| formula | unit cell, measured |
|---|---|
| ThO2 (Fm-3m) | a = 5.6 Å, 14.6 Å³ per atom |
| Nb0.2669Ta0.2631Ti0.3048V0.1652O0.0059 (Im-3m) | a = 3.26 Å |
| Na2PdCl4 (P4/ncc) | a = 9.58 Å, c = 7.49 Å, 24.6 Å³ per atom |
| C4H9F3O3PS (R-3m, 213 K) | a = 9.23 Å, c = 17.83 Å, 10.4 Å³ per atom |
| Sr2CaPd3As3 (P63/mmc, 295 K) | a = 4.22 Å, c = 8.94 Å |
| Ce3CoGaS7 (P63, powder) | a = 10.02 Å |
| Mn2Ga5 (P4/mbm, 293 K) | a = 8.86 Å, c = 2.71 Å, 15.2 Å³ per atom |
| TbBiPt (F-43m, powder) | a = 6.67 Å |
| MnS2 (Pa-3, powder, pyrite, 55 K) | a = 6.09 Å |
| FeH2Pb3OF9 (P-1, 293 K) | 13.5 Å³ per atom |
| InPd2.036Cu0.964 (I4/mmm) | a = 4.09 Å, c = 7.21 Å |
| Cs2NaInF6 (Fm-3m) | a = 8.9 Å, 17.7 Å³ per atom |
| NaCl (Fm-3m) | a = 5.64 Å, 22.4 Å³ per atom |
| CsVOF3 (Pbam, 150 K) | a = 9 Å, b = 11.7 Å, c = 3.91 Å, 17.2 Å³ per atom |
| Gd2CI (P63/mmc) | a = 3.8 Å |
| Na5Dy(WO4)4 (I41/a, powder, 300 K) | a = 11.46 Å, c = 11.36 Å |